Sr₂SnS₅ has a 2.38 eV band gap.

How wide is the band gap in Sr₃BiN? It's 0.89 eV.

Sr1.3Pb0.7GeSe4's band gap is 1.65 eV.

For SrSn₄, the band gap is zero.